Measured properties

SrTiO3 (Pm-3m, for the 2p3/2 line, counted from the valence band's top, by x-ray photoemission, on a Nb-doped single crystal, for Ti) was studied experimentally, and its core-level binding energy equals 455.95 eV.